Band gap
- gadolinium ferrite (GdFeO3): 2.21 eV
- LuFeO3: 2.06 eV